Rb₃Sb₂Br₉ ($E_g$ = 2.48 eV) is a semiconductor.

Rubidium iodide has a 6.1 eV band gap.

The valence and conduction bands of Rb₂ZrCl₄Br₂ are separated by around 3.78 eV.

For trirubidium antimonide (Rb₃Sb), the band gap is 1.0 eV.

RbV₃Sb₅ is a metallic conductor, and has no band gap.

$E_g$(Rb₇Sb₃Cl₁₆) = 3.27 eV.

The band gap in Rb₇NbAs₄ amounts to about 1.8 eV.

For rubidium fluoride, the band gap is around 10.3 eV.

Rb₂Cr₃As₃ is a metal, with no band gap.

With a band gap of approximately 2.19 eV, Rb₂TiCu₂S₄ is a semiconductor.